| Material | E_g (eV) |
|---|---|
| Na2BaSnS4 | 3.27 |
| NaYbO2 | 4.5 |